Experimental results

## Fe3Si (Fm-3m, roughly)
Experimental results
Curie temperature: 840 K

## YbFe2O4 (R-3m, roughly, of the Fe moments, by magnetisation measurements, on a single crystal, for Fe)
Experimental results
Curie temperature: 250 K

## GdCdPd (P-62m, by magnetic measurements)
Experimental results
Curie temperature: 62.5 K

## GdFe4P12 (Im-3, give or take 5, of the Gd moments, for Gd)
Experimental results
Curie temperature: 22 K

## SmScSi (I4/mmm)
Experimental results
Curie temperature: 270 K

## Al2GdNi (Cmcm, of the Gd moments, by magnetic measurements, on a polycrystal, for Gd)
Experimental results
Curie temperature: 30.5 K

## HoCoSi (Pnma, of the Ho moments, for Ho)
Experimental results
Curie temperature: 14 K

## HoInPd (P-62m, by magnetisation and heat capacity)
Experimental results
Curie temperature: 23 K